CeRhSi3 is a metal (Eg = 0 eV). What is the forbidden gap of CeRu2Si2? It has none, as it is a metal.